BiPdSe is a metal (Eg = 0 eV). Another example is Ge3Bi2Te6, with a bandgap of 0.24 eV. The bandgap of Rb3Bi2Br9 is about 2.62 eV. For Bi2OS2, the bandgap is approximately 0.99 eV. The accepted value for the bandgap of Eu(MgBi)2 is around 0.3 eV. For Bi0.3Sb1.7Te3, the bandgap is approximately 0.2 eV.